The band gap of Zr₃Au is 0 eV, as it is metallic. What is the band gap of AuMn? It has none, as it is a metal. The valence and conduction bands of K₂Au₄CdS₄ are separated by about 2.79 eV. The band gap of AuTl is 0 eV, as it is metallic. Au₂Bi is a metal (E_g = 0 eV). Au₅Ba is a metal (E_g = 0 eV).